| Compound | $E_g$ (eV) |
|---|---|
| Pb4SeBr6 | 1.6 |
| Pd4Se | 0 |
| Pb2NbO2(SeO3)2Cl | 3.67 |
| BaMo6Se8 | 0 |
| FePSe3 | 1.3 |
| Cu2BaSnSe4 | 1.72 |